K₂Au₂SnS₄ exhibits a band gap of 2.78 eV. For CuAuSe₄, Eg = 0.52 eV. For LaIn₄Au₂, the band gap is zero. Another example is Ag₃AuTe₂, with a band gap of 0.58 eV.